Some typical values of the energy gap are 0 eV for CePt₂In₇, 0 eV for UPt, 0 eV for Cu₃Pt and 0 eV for PtSbS.